Table 2. Energy gap of some solids
Material	$E_g$ (eV)
RuS1.90	1.25
CaCe₂S₄	2.15
CdIn₂Se₂S₂	1.95
HfS0.4Se1.6	1.35
Sr₂GeGa₂S₆O	3.15
V0.3333TiS2	0
KCuCe₂S₆	1.8
PbTe0.5Se0.35S0.15	0.33
silver sulphite	3.31
iron silicon sulfide	1.54